{"formula": "SnC2(SN)2 (P-1)", "source": "measured", "unit cell": "c = 10.242 Å"}
{"formula": "In2Se3 (P61)", "source": "measured", "unit cell": "a = 7.129 Å, c = 19.381 Å"}
{"formula": "C14H14CoN2O8 (P-1, 293 K)", "source": "measured", "unit cell": "9.29 Å³ per atom"}
{"formula": "Co4GeC13O13 (P-1)", "source": "measured", "unit cell": "16.55 Å³ per atom"}
{"formula": "BiSI (Pnma)", "source": "measured", "unit cell": "a = 8.46 Å, b = 4.14 Å, c = 10.15 Å, 29.62 Å³ per atom"}
{"formula": "TiAu2 (I4/mmm)", "source": "measured", "unit cell": "a = 3.43 Å, c = 8.538 Å, 16.74 Å³ per atom"}
{"formula": "C5H4O4N2 (P212121, 293 K)", "source": "measured", "unit cell": "a = 5.333 Å, b = 5.633 Å, c = 21.203 Å, 10.62 Å³ per atom"}
{"formula": "BaHo2PdO5 (P4/mbm)", "source": "measured", "unit cell": "a = 6.522 Å, c = 5.855 Å, 13.84 Å³ per atom"}
{"formula": "U0.97Lu0.03O2 (Fm-3m)", "source": "measured", "unit cell": "a = 5.466 Å"}
{"formula": "Na3CrF6 (P21/c)", "source": "measured", "unit cell": "a = 5.46 Å, b = 5.68 Å"}
{"formula": "AgNO3 (Pbca)", "source": "measured", "unit cell": "a = 6.995 Å, b = 7.328 Å, c = 10.118 Å, 12.97 Å³ per atom"}
{"formula": "Rb2PdC2 (P-3m1, powder, 295 K)", "source": "measured", "unit cell": "c = 5.293 Å"}
{"formula": "TlCrP2O7 (P21/c)", "source": "measured", "unit cell": "13.25 Å³ per atom"}
{"formula": "KEuS2O9 (P3121, 293 K)", "source": "measured", "unit cell": "a = 6.907 Å, c = 12.78 Å, 13.54 Å³ per atom"}
{"formula": "K2TeI6 (P21/c, powder)", "source": "measured", "unit cell": "a = 7.99 Å, b = 8.17 Å, c = 13.93 Å"}
{"formula": "C2H2N3 (Pnma, 200 K)", "source": "measured", "unit cell": "a = 6.565 Å, b = 7.571 Å, c = 13.303 Å, 11.81 Å³ per atom"}
{"formula": "Yb5In2Sb6 (Pbam)", "source": "measured", "unit cell": "a = 7.399 Å, b = 23.001 Å, c = 4.514 Å, 29.55 Å³ per atom"}
{"formula": "CsYbSe2 (P63/mmc)", "source": "measured", "unit cell": "a = 4.154 Å"}
{"formula": "Pr2Ni2Sn (Immm)", "source": "measured", "unit cell": "b = 5.721 Å"}
{"formula": "Au0.47Pd0.562Sn0.968 (P63/mmc)", "source": "measured", "unit cell": "a = 4.139 Å, c = 5.58 Å"}
{"formula": "Fe2NiAl (F-43m, inverse Heusler, Hg2CuTi type)", "source": "measured", "unit cell": "a = 5.778 Å"}
{"formula": "C10H8Cl4CuN2 (P-1, 150 K)", "source": "measured", "unit cell": "13.16 Å³ per atom"}
{"formula": "Al4CoFeMnNi (Pm-3m)", "source": "measured", "unit cell": "a = 2.9 Å"}
{"formula": "Zr4VAl7 (P63/mmc, 295 K)", "source": "measured", "unit cell": "a = 5.306 Å, c = 8.694 Å"}
{"formula": "La0.4Pr0.3Ca0.1Sr0.2MnO3 (Pnma, orthorhombic perovskite, Pnma setting, 300 K)", "source": "measured", "unit cell": "a = 5.461 Å, b = 7.718 Å, c = 5.492 Å"}
{"formula": "MnNbF6 (R-3, 4 K)", "source": "measured", "unit cell": "a = 5.385 Å, c = 14.399 Å, 15.07 Å³ per atom"}
{"formula": "Se (P21/c)", "source": "measured", "unit cell": "30.13 Å³ per atom"}
{"formula": "CdAu2F12 (C2/c)", "source": "measured", "unit cell": "14.52 Å³ per atom"}
{"formula": "FeV2S4 (C2/m, powder, 1.9 K)", "source": "measured", "unit cell": "b = 3.276 Å"}
{"formula": "CrHg3Pb2O8 (P21/c, 293 K)", "source": "measured", "unit cell": "16.86 Å³ per atom"}
{"formula": "EuCo2Si2 (I4/mmm, powder, 300 K)", "source": "measured", "unit cell": "a = 3.922 Å, c = 9.836 Å"}
{"formula": "MgCo3V8O16 (Fd-3m)", "source": "measured", "unit cell": "a = 8.39 Å"}